Zr3N4 (I-43d)
Band-gap energy: 1.6 eV

ZrSiS
Band-gap energy: 0 eV

ZrB12
Band-gap energy: 0 eV

ZrRuP
Band-gap energy: 0 eV